Mn1.00Fe2.91Cr0.09 (P63/mmc, 295 K) by measurement -> unit cell a = 2.537 Å, c = 4.093 Å